Laboratory data

Q: What magnetic order has been measured for Gd3Ni2 (C2/m, of the Gd moments, at 5 K, by magnetisation, on a polycrystal, for Gd)?
A: ferromagnetic.

Q: What magnetic order has been measured for Mo3Si4Tb2 (P21/c, of the Tb moments, from the magnetic susceptibility, on a polycrystal, at low temperature, for Tb)?
A: antiferromagnetic.

Task: give the experimental result for Ca2FeOsO6 (P21/c).
Answer: magnetic order ferrimagnetic

Q: What magnetic order has been measured for TlCo2S2 (I4/mmm, at low temperature)?
A: ferromagnetic.

Task: give the experimental result for UB12 (Fm-3m).
Answer: magnetic order none

Q: What magnetic order has been measured for Fe3Al (Fm-3m, by magnetisation measurements, on an arc-melted bulk alloy)?
A: ferromagnetic.

Task: give the experimental result for Al2Pd5U (I4/mmm).
Answer: magnetic order none

Task: give the experimental result for CePdAl3 (Cmcm, orthorhombic, 2.4 K).
Answer: magnetic order antiferromagnetic

Task: give the experimental result for AlAu2Mn (Fm-3m).
Answer: magnetic order ferromagnetic

Task: give the experimental result for CeIr3Ge7 (R-3c, rhombohedral ScRh3Si7 type).
Answer: magnetic order antiferromagnetic

Task: give the experimental result for EuGaPt (Pnma, at low temperature).
Answer: magnetic order ferromagnetic

Q: What magnetic order has been measured for Mn2VAl (Fm-3m, by neutron diffraction)?
A: ferrimagnetic.

Q: What magnetic order has been measured for TbAs (Fm-3m, in ferromagnetic (111) planes, with adjacent ones antiparallel, by neutron diffraction, at low temperature)?
A: antiferromagnetic.

Task: give the experimental result for Cu4O3 (I41/amd, noncollinear, with k = (1/2, 1/2, 1/2), at low temperature).
Answer: magnetic order antiferromagnetic

Task: give the experimental result for ErGa2Ni (Cmcm, of the Er moments, by magnetisation, on a polycrystal, at low temperature, for Er).
Answer: magnetic order ferromagnetic

Task: give the experimental result for TmMn6Ge6 (P6/mmm, of the Tm moments, a tilted spiral with k = (0, 0, 1/4), by neutron diffraction, on a powder, for Tm).
Answer: magnetic order antiferromagnetic